Values from experiment

compound & method & unit cell \\
\hline
TiAu (Pmma, orthorhombic Pmma, 300 K) & experiment & a = 4.63 Å, c = 4.89 Å \\
In0.54Al0.415Te (I4/mcm) & experiment & a = 8.44 Å, c = 6.8 Å \\
SrCdB2O5 (Pbca, 296 K) & experiment & a = 5.79 Å, b = 12.68 Å, c = 12.01 Å, 12.3 Å³ per atom \\
Na2Tl (C2221) & experiment & a = 8.88 Å, b = 13.94 Å, c = 11.69 Å, 30.1 Å³ per atom \\